Q: What unit cell has been measured for UAsS (P4/nmm, powder)?
A: a = 3.884 Å, c = 8.176 Å.

Task: give the experimental result for NbPO5 (Pna21).
Answer: unit cell a = 11.287 Å, b = 6.63 Å, c = 5.287 Å, 14.13 Å³ per atom

Task: give the experimental result for MgC2 (P42/mnm, powder).
Answer: unit cell a = 3.934 Å, c = 5.021 Å

Task: give the experimental result for Li3Fe2P3O12 (R-3).
Answer: unit cell a = 8.301 Å, c = 22.502 Å, 11.19 Å³ per atom

Task: give the experimental result for LaPd5 (P6/mmm).
Answer: unit cell a = 5.3 Å, c = 4.431 Å, 17.97 Å³ per atom

Task: give the experimental result for FeMo2S4 (Cc).
Answer: unit cell 16.30 Å³ per atom

Task: give the experimental result for Cs (Im-3m, 78 K).
Answer: unit cell a = 6.067 Å, 111.66 Å³ per atom

Task: give the experimental result for CrP3O9 (Cc).
Answer: unit cell 11.93 Å³ per atom

Q: What unit cell has been measured for NdHTe (P-6m2)?
A: a = 4.116 Å.

Q: What unit cell has been measured for FeTaO4 (P42/mnm)?
A: c = 3.047 Å.

Task: give the experimental result for C4H12N2Br (P21/c, 100 K).
Answer: unit cell 9.16 Å³ per atom

Task: give the experimental result for In2O3 (Ia-3, powder, cubic bixbyite).
Answer: unit cell a = 10.112 Å

Q: What unit cell has been measured for Bi1.94Cr0.06S3 (Pnma, doped, orthorhombic bismuthinite)?
A: a = 11.28 Å, b = 3.94 Å, c = 11.08 Å.

Task: give the experimental result for BaFe2S2.76Se0.20 (Cmcm, 6 K).
Answer: unit cell a = 8.76 Å, b = 11.207 Å, c = 5.276 Å

Task: give the experimental result for Y2TiAl3 (R-3m, powder, 295 K).
Answer: unit cell c = 13.53 Å

Q: What unit cell has been measured for Tl2CdGeTe4 (I-42m, 175 K)?
A: a = 8.383 Å, c = 7.077 Å, 31.08 Å³ per atom.

Task: give the experimental result for C24H12 (P21/c).
Answer: unit cell a = 10.049 Å, c = 16.094 Å

Task: give the experimental result for SrGeAu3 (P4/nmm, 295 K).
Answer: unit cell a = 6.274 Å, c = 5.494 Å, 21.63 Å³ per atom

Task: give the experimental result for C18H8F6N2O2 (Iba2, 100 K).
Answer: unit cell b = 8.674 Å

Task: give the experimental result for Nd3Ag4Sn4 (Immm, powder).
Answer: unit cell a = 4.632 Å, b = 7.339 Å, c = 15.404 Å

Task: give the experimental result for In6S7 (P21/m).
Answer: unit cell c = 17.166 Å

Q: What unit cell has been measured for Ni1.6Rh0.4P (P-62m)?
A: a = 5.94 Å, c = 3.43 Å.

Task: give the experimental result for NdMnSbO (P4/nmm, powder, 293 K).
Answer: unit cell a = 4.166 Å

Q: What unit cell has been measured for Co4Nb2O9 (P-3c1, trigonal corundum-derived, 50 K)?
A: c = 14.163 Å.